Bi0.6Dy0.4VO4 is a semiconductor whose gap is approximately 2.62 eV.

Ti0.995V0.005O2 (E_g = 3.21 eV) is a wide-gap material.